According to lab measurements, AsH9N2O4 (P21/c, 293 K) has a unit cell of 9.01 Å³ per atom.